Table 5. Gap of some solids
Material	$E_g$ (eV)
Cs2PtI6	1.3
GePtYb	0
PtNb	0
La3Pt4	0
PtZr	0
PtTi3	0